The band gap is 4.2 eV for SrSiN2, 6.3 eV for tristrontium aluminate, 3.76 eV for Sr2Ni0.8Zn0.2TeO6, 3.3 eV for SrCu2O2, 1.63 eV for SrTiN2, 1.6 eV for Sr(ZnN)2, 1.72 eV for Sr2Sb2Se3O2, 3.81 eV for strontium monoselenide, 2.38 eV for Sr2SnS5 and 4.81 eV for Sr4Ta2O9.